IrSi3As3's energy gap is 1.2 eV. CeIrGe3 is a metal (Eg = 0 eV). La3Ir3O11 is a narrow-gap material whose energy gap is 0.06 eV. The energy gap of Ir is 0 eV, as it is metallic.